Consider Bi12SiO20, which has a band gap of 3.25 eV.

What is the band gap of RbBiGeS4? It is about 2.23 eV.

La0.92Bi1.08S3 (Eg = 0.98 eV) is a semiconductor.

Cs3Bi0.96Sb1.04Br9 possesses a band gap of 2.47 eV.

BiLa is a metal, with no band gap.

Eg(Bi4Ti3O12) = 3.1 eV.